Sr3Ge2O4Se3's band gap is 2.96 eV. RhSeCl is a semiconductor. Its band gap is 1.4 eV. The valence and conduction bands of PbBi2Se4 are separated by around 0.32 eV. Tin diselenide (SnSe2) is characterized by a band gap of 1.0 eV. Take the band gap of europium selenide to be around 1.8 eV. The band gap in Na2ZnSe2 amounts to 2.9 eV.